The band gap is 3.75 eV for BaGa₂SiS₆, 0 eV for Ba₂Bi₃, 3.85 eV for BaLa₄Ti₄O₁₅, 3.2 eV for BaCuSF, 1.7 eV for BaNbO₂N and 5.8 eV for BaAl₂O₄.